| Compound | Eg (eV) |
|---|---|
| ErNi0.96Sb | 0.1 |
| Er₂Ti₂S₂O₅ | 1.94 |
| ErMo₆S₈ | 0 |
| ErV₂BiO₈ | 2.63 |
| NaEr(MoO₄)₂ | 3.69 |
| EuCdGeS₄ | 2.5 |